Measured properties

By experiment, one obtains for Fe3B7IO13 (F-43c) a unit cell of a = 12.23 Å, 9.5 Å³ per atom. By experiment, one obtains for Ba2ZnAs2 (Ibam, 200 K) a unit cell of a = 6.88 Å, b = 13.4 Å, c = 6.54 Å, 30.1 Å³ per atom.